Band gap
- BaGa2SnSe6: 1.95 eV
- Ba2SnS5: 2.38 eV
- BaCd2P2: 1.46 eV
- Ba2YGaTe5: 1.08 eV
- Na2Ba6Si46: 0 eV
- BaGe7P12: 1.6 eV